NH4Zn2BO3Cl2 ($E_g$ = 6.53 eV) is an insulator. Take the bandgap of NiC2(SN)2 to be around 2.5 eV.